La2Se3 (E_g = 2.3 eV) is a semiconductor. Consider La3Ir3O11, which has a band gap of approximately 0.06 eV. LaIr5 has no band gap: it is a metal. LaFe2As2 is a metal (E_g = 0 eV). The band gap in La2Sn2O7 amounts to 4.5 eV. La is a metal (E_g = 0 eV).